Values from experiment

In the laboratory, NaCl (Fm-3m) shows an electronic permittivity of 2.3.